For Ag2GeTe3, Eg = 0.25 eV. Y3Ru4Ge13 is a metal (Eg = 0 eV). For Cu0.645Ga0.615Ge0.38S2, the energy gap is about 2.28 eV. The energy gap in Ge0.946Sn0.054 amounts to 0.61 eV. Take the energy gap of CuY3GeS7 to be 2.12 eV. Li2Mg2Ge2S6 (Eg = 3.18 eV) is a wide-gap material. Cu2CdGeS4 is a semiconductor whose energy gap is approximately 2.05 eV. Consider GeFe2O4, which has an energy gap of about 2.3 eV. Another example is ZnGeP2, with an energy gap of approximately 2.2 eV. With an energy gap of 4.65 eV, Li2GeTeO6 is a wide-gap material.